Experimental results

composition	unit cell (measured)
Ce2Cu2In (P4/mbm, polycrystal)	a = 7.737 Å, c = 3.924 Å
Gd2O2CN2 (P-3m1, powder)	c = 8.231 Å
H4PbC3BrN3O3 (Pna21, 298 K)	a = 8.48 Å, b = 15.706 Å, c = 5.75 Å, 12.76 Å³ per atom
KSmH4N4O14 (Pna21, 293 K)	a = 12.79 Å, b = 11.605 Å, c = 7.997 Å, 12.36 Å³ per atom
Cu2C5N14H14 (P-1, 293 K)	10.28 Å³ per atom
Fe2Ta (P63/mmc)	a = 4.833 Å, c = 7.868 Å
LiCoPO4 (Pnma, 243 K)	a = 10.202 Å, b = 5.918 Å, c = 4.709 Å, 10.15 Å³ per atom
MnAlFe2 (Fm-3m)	a = 5.847 Å
KCuCl3 (P21/c)	24.06 Å³ per atom
Cs2CuCl2.6Br1.4 (I4/mmm)	a = 5.265 Å, c = 16.66 Å
SmHO (Fm-3m)	a = 5.47 Å
Ba2NbN3 (C2/c)	b = 11.768 Å, c = 13.229 Å
N2H8PO3F (P21/c, 220 K)	8.91 Å³ per atom
C9H14ClNO4 (P-1, 293 K)	9.43 Å³ per atom
Co0.4Fe3.6N (Pm-3m, 25 nm)	a = 3.793 Å
Re0.8Os0.2 (P63/mmc)	a = 2.754 Å, c = 4.412 Å
CaBiO2I (I4/mmm)	a = 4.019 Å, c = 13.214 Å
Cu2Zn0.7Fe0.3SnS4 (I-42m)	a = 5.425 Å, c = 10.868 Å
Co3O4 (Fd-3m, powder, spinel, 300 K)	a = 8.075 Å
AlPO4 (P3121)	a = 4.946 Å, c = 10.953 Å, 12.89 Å³ per atom
C6H7O6NS2 (P-1, 120 K)	10.71 Å³ per atom
GeO2 (P42/mnm)	a = 4.407 Å, c = 2.862 Å, 9.26 Å³ per atom
Sr5Nb4O15 (P-3c1, powder)	a = 5.655 Å
C23H16O2S2 (Pccn, 293 K)	a = 5.969 Å, b = 13.716 Å, c = 22.621 Å
H4C6Br2O (P21/c, 150 K)	13.47 Å³ per atom
BaNaEuSi3O9 (P212121, 293 K)	a = 5.637 Å, b = 11.483 Å, c = 12.535 Å, 13.52 Å³ per atom
As2Se3 (P21/c)	25.93 Å³ per atom
Fe1.992P0.0046O3 (R-3c)	a = 5.033 Å, c = 13.746 Å
Y2NiAl4Ge2 (I4/mmm, polycrystal)	a = 4.137 Å
Cu0.5Co2.5O4 (Fd-3m)	a = 8.106 Å
NaO (P-62m)	a = 6.22 Å, c = 4.47 Å, 12.48 Å³ per atom
Ce4Ga5Br2 (Cmmm)	a = 15.796 Å, b = 16.795 Å, c = 4.234 Å, 25.53 Å³ per atom